Trinickel nitride is metallic, so its bandgap is 0 eV.

SrSiN₂ is known to have a bandgap of 4.2 eV.